As measured, RbAgUS3 (Cmcm, 153 K) is found to have a unit cell of a = 4.082 Å. BiBr (C2/m) was studied experimentally, and its unit cell equals a = 13.067 Å, b = 4.336 Å, c = 20.068 Å. As measured, Fe4As2O11 (P-1) is found to have a unit cell of 11.08 Å³ per atom. As measured, RuBr3 (Pmmn, 293 K) is found to have a unit cell of a = 5.873 Å, b = 11.256 Å, c = 6.499 Å. As measured, Li6FeCl8 (Fm-3m, powder) is found to have a unit cell of a = 10.311 Å. As measured, C13H7F3NO2 (P21/c, 110 K) is found to have a unit cell of 10.44 Å³ per atom. As measured, SiO2 (P3221) is found to have a unit cell of a = 4.912 Å, c = 5.404 Å, 12.54 Å³ per atom. As measured, C8H10N2OS (P-1, 100 K) is found to have a unit cell of 9.93 Å³ per atom. LiH(CO)2 (P-1, 120 K) was studied experimentally, and its unit cell equals a = 3.339 Å, b = 4.93 Å, c = 7.474 Å. Sr4MnIrO8 (I4/mmm) was studied experimentally, and its unit cell equals a = 3.861 Å, c = 12.536 Å. Li8Zn2Ge3 (R3c) was studied experimentally, and its unit cell equals a = 7.555 Å, c = 24.449 Å, 15.49 Å³ per atom. BaRh2Ge4S6 (Pbca, layered pyrite-type orthorhombic Pbca) was studied experimentally, and its unit cell equals a = 5.951 Å, b = 5.894 Å, c = 29.201 Å. As measured, KSn (I41/acd) is found to have a unit cell of a = 11.42 Å, c = 18.57 Å, 37.84 Å³ per atom. InCl (P213) was studied experimentally, and its unit cell equals a = 12.368 Å, 29.56 Å³ per atom. As measured, PrCd6 (Im-3, powder) is found to have a unit cell of a = 15.69 Å. As measured, H3C3IO2 (Cmce, 213 K) is found to have a unit cell of a = 6.484 Å, b = 5.637 Å, c = 27.519 Å, 13.97 Å³ per atom. As measured, Cs2BaP2O7 (P21/c, 296 K) is found to have a unit cell of 18.54 Å³ per atom. CaGeO3 (Pnma, 295 K) was studied experimentally, and its unit cell equals c = 5.262 Å. BaNi2As1.916P0.084 (I4/mmm, 295 K) was studied experimentally, and its unit cell equals a = 4.14 Å, c = 11.642 Å. As measured, SrB6 (Pm-3m) is found to have a unit cell of a = 4.198 Å. Ba2CdP2 (Cmc21, 200 K) was studied experimentally, and its unit cell equals a = 4.473 Å. Ge0.8Sn0.2Sb4Te7 (P-3m1) was studied experimentally, and its unit cell equals a = 4.275 Å, c = 23.86 Å. As measured, LiFePO4 (Pnma, powder, olivine, Pbnm setting, 300 K) is found to have a unit cell of a = 4.695 Å, b = 10.319 Å, c = 6.003 Å. Eu2Mg3Cu9P7 (P-6, 296 K) was studied experimentally, and its unit cell equals a = 9.742 Å, c = 3.901 Å.